ZnSc2S2.8Se1.2 and Cu3ScS3 have forbidden gaps of 1.83 and 1.86 eV, respectively.